Researchers measured Cu2.88Ag0.12SbSe4 (I-42m, 95.9% dense, 295 K) and found that its mean speed of sound is 2.229 km/s.

Researchers measured Bi2Te3 (R-3m) and found that its mean speed of sound is 1.778 km/s.